- FeSbRh2 (I4/mmm): unit cell (measured) a = 4.07 Å, c = 6.96 Å
- C9H7ClN2O2 (P-1, 295 K): unit cell (measured) 11.3 Å³ per atom
- Sm3WO6Cl3 (P63/m): unit cell (measured) a = 9.18 Å, c = 5.3 Å
- Zr3N4 (Pnma, powder): unit cell (measured) a = 9.73 Å